Some typical values of the band-gap energy are 1.5 eV for CuFeO2, 3.08 eV for Ti0.99Cu0.01O2, 3.1 eV for LaOCuS and 3.17 eV for CuAl0.75Ga0.25O2.